Take the band gap of Cs2SnI3.18Br2.82 to be about 1.52 eV. CsAl0.33W1.67O6 is a wide-gap material. Its band gap is 3.5 eV.